| Crystal | $E_g$ (eV) |
|---|---|
| TmNiSb | 0.26 |
| Eu(CdSb)2 | 0.52 |
| AgSbS2 | 1.72 |
| Sb2S3 | 1.7 |
| TaFeSb | 0.53 |
| GaAs0.25Sb0.75 | 0.68 |
| Sr2GaSbO6 | 3.83 |
| Cs2AgSbBr6 | 1.64 |
| TmSbPd | 0.09 |
| Pb9Sb8S21 | 1.5 |